Experimental results

composition	value (measured) [meV]
Al2GaN3 (P63mc, film): Binding energy, from thermal quenching of the 4.13 eV donor-acceptor luminescence, of the donor attributed (not conclusively) to oxygen on the N site in Al0.67Ga0.33N with about 8e18 cm-3 O (positive = depth below the conduction band edge)	93
CdTe (F-43m, film, 300 K): Band gap (first heavy-hole to first conduction subband) at 300 K of a (001) superlattice of 40.0 A HgTe wells (about 12 cation planes) and 36.0 A Cd-rich barriers (about 11 planes). The barriers are not pure CdTe but Hg(1-x)Cd(x)Te with mean x about 0.55	240
Zr2Co (I4/mcm, polycrystal): Energy of the low-lying optical phonon, as the main Einstein term fitted to the measured lattice heat capacity, in Zr2Co with 60% of the Co replaced by Ni (8.74 meV without Ni)	7.95
GaP (F-43m): Ionisation energy of the isolated Ge donor on a Ga site in GaP: depth of its level below the conduction band minimum (positive means inside the gap), at dilute doping	204.5